Bandgap
- Lu3Al5O12: 7.0 eV
- Y2Ta2O5N2: 2.2 eV
- CrVO4: 2.6 eV
- Li2GeO3: 6.0 eV
- Ca3Cu2O4Cl2: 1.4 eV
- AgCNO: 4.0 eV